Pr₂O₃ is a wide-gap material. Its gap is about 3.8 eV.

CuFeO₂ is a semiconductor whose gap is about 1.5 eV.

Take the gap of La₂CaB₁₀O₁₉ to be approximately 8.3 eV.

TaO₂F is a wide-gap material with a gap of around 4.1 eV.